For Cu2ZnGeSe4, $E_g$ = 1.63 eV. Li5AlSe4 has a band gap of about 3.65 eV. What is the band gap of AgGaSnSe4? It is 1.7 eV. Consider SrHgGeSe4, which has a band gap of around 2.42 eV. How wide is the band gap in SnS1.74Se0.26? It's around 1.92 eV. With a band gap of 2.61 eV, Cu1.1Al0.9Se1.9 is a semiconductor. For Zn0.25Mn0.75Ga2Se4, the band gap is about 2.52 eV. Cu2GeS2.4Se0.6 has a band gap of around 1.57 eV. Na4SnSe4 is a semiconductor with a band gap of about 2.17 eV. Sb2Se3 has a 1.2 eV band gap.